[experimental] CdTe (F-43m, film): Slope of the MnTe-like LO phonon frequency with Mn fraction x in Cd1-xMnxTe, for x from 0.10 to 0.33 (positive: the mode stiffens as Mn is added): value = 29 cm-1 per unit x
[experimental] CdTe (F-43m, film): Slope of the CdTe-like LO phonon frequency with Mn fraction x in Cd1-xMnxTe, for x from 0 to 0.63 (negative: the mode softens as Mn is added): value = -20 cm-1 per unit x